Going from KCeSiS₄ to Zn₂SiO₄, the band gap rises from 2.68 eV to 5.4 eV.

The valence and conduction bands of Lu₂Si₂O₇ are separated by 7.15 eV.

U₃Si₂ has a band gap of 0 eV. It is a metal.